Praseodymium(III) oxide and La4Ti3O12 have energy gaps of 3.8 and 3.9 eV, respectively. Sr(SbO3)2 is known to have an energy gap of 5.0 eV. SmZnAsO is characterized by an energy gap of 1.9 eV. Barium tetratitanate (BaTi4O9) is characterized by an energy gap of about 3.7 eV. Zirconium pyrovanadate is characterized by an energy gap of approximately 2.05 eV. The valence and conduction bands of nickel orthovanadate (Ni3V2O8) are separated by approximately 2.29 eV. The accepted value for the energy gap of lead germanate is approximately 3.2 eV. What is the energy gap of C14H14N2O2? It is approximately 2.5 eV. Praseodymium ruthenate (Pr2Ru2O7) is characterized by an energy gap of about 0.25 eV.